Measured properties

## GdAl2.9Ge0.1 (P63/mmc)
Experimental results
unit cell: a = 6.311 Å, c = 4.605 Å

## Ba0.93La0.07SnO3 (Pm-3m, film)
Experimental results
unit cell: a = 4.127 Å

## H5C4SI2N2 (P21/c, 293 K)
Experimental results
unit cell: 16.45 Å³ per atom

## Ba2Mn(OH)6 (P21/c, 298 K)
Experimental results
unit cell: a = 6.154 Å

## SrAu3In3 (Pmmn)
Experimental results
unit cell: c = 9.049 Å

## Cs3KFe4Bi2P6ClO24 (Cc, 293 K)
Experimental results
unit cell: 15.87 Å³ per atom

## Co3Sn2S2 (R-3m, powder)
Experimental results
unit cell: a = 5.366 Å, c = 13.173 Å

## LaCrS2O (Pnma)
Experimental results
unit cell: a = 8.398 Å, b = 3.704 Å, c = 11.193 Å, 17.41 Å³ per atom

## C13H16Ru (P-1, 100 K)
Experimental results
unit cell: 8.54 Å³ per atom

## Ba3(SiAs2)2 (C2/c)
Experimental results
unit cell: a = 9.538 Å, b = 17.425 Å, c = 7.701 Å

## CsCaF3 (Pm-3m)
Experimental results
unit cell: a = 4.526 Å

## LuCrO4 (I41/amd)
Experimental results
unit cell: a = 7.019 Å, c = 6.19 Å, 12.71 Å³ per atom

## CsNiCl3 (P63/mmc, powder, 295 K)
Experimental results
unit cell: a = 7.176 Å, c = 5.917 Å

## SrSi2 (I41/amd)
Experimental results
unit cell: a = 4.438 Å, c = 13.83 Å

## Li2CuSn2 (I41/amd)
Experimental results
unit cell: a = 4.426 Å, c = 19.409 Å

## CsTeAu (Pmma)
Experimental results
unit cell: a = 6.211 Å, b = 5.327 Å, c = 7.172 Å, 39.55 Å³ per atom

## NdMn1.4Co0.6Si2 (I4/mmm, ThCr2Si2-type tetragonal, 300 K)
Experimental results
unit cell: a = 3.993 Å, c = 10.307 Å

## RbB2SbO6 (Cc, 293 K)
Experimental results
unit cell: 12.67 Å³ per atom

## CH2ON4 (P41212, 296 K)
Experimental results
unit cell: a = 5.497 Å, c = 11.137 Å, 10.51 Å³ per atom

## Zr9Ni2P4 (P4/mbm, 296 K)
Experimental results
unit cell: a = 12.086 Å, c = 3.643 Å, 17.74 Å³ per atom

## TbAgZnAs2 (P-3m1)
Experimental results
unit cell: a = 4.217 Å, c = 6.817 Å

## Tm2Te4SO14 (P-1, 100 K)
Experimental results
unit cell: 14.01 Å³ per atom

## PrAu4Cd2 (I4/mmm, powder)
Experimental results
unit cell: c = 5.495 Å

## YTaO4 (P2/c)
Experimental results
unit cell: b = 5.451 Å

## Nd2Ni7P4 (Pmn21)
Experimental results
unit cell: a = 3.759 Å, b = 9.238 Å, c = 10.413 Å, 13.91 Å³ per atom

## FeI2 (P-3m1, powder, trigonal layered CdI2-type, 300 K)
Experimental results
unit cell: a = 4.05 Å, c = 6.752 Å

## KBiP4O12 (P21/c)
Experimental results
unit cell: 13.50 Å³ per atom

## Cs4PbO4 (P21/c)
Experimental results
unit cell: 26.64 Å³ per atom

## TmAl2Pd5 (I4/mmm, polycrystal)
Experimental results
unit cell: a = 4.081 Å, c = 14.692 Å

## SbIF10 (Ibca, 233 K)
Experimental results
unit cell: a = 8.27 Å, b = 8.312 Å, c = 20.607 Å, 14.76 Å³ per atom

## Lu6ReO12 (R-3, Pr7O12 structure type, hexagonal setting, 300 K)
Experimental results
unit cell: a = 9.624 Å, c = 9.131 Å

## Cs2SeO4 (Pnma)
Experimental results
unit cell: a = 8.378 Å, b = 6.434 Å, c = 11.276 Å, 21.71 Å³ per atom